Some typical values of the bandgap are 3.2 eV for Hg3Se2Cl2, 1.3 eV for NaSbSe2, 0 eV for BaMo6Se8, 1.96 eV for Ga0.995B0.005Se, 2.23 eV for Cd0.37Zn0.63Se and 0.65 eV for tetraindium triselenide.